The gap is 2.5 eV for Ba3GeTeS4, 0.25 eV for Tl2SnTe5, 0.17 eV for Hg0.8Cd0.2Te, 2.5 eV for Al2Te3, 1.78 eV for CsCdInTe3 and 0 eV for NiTe2.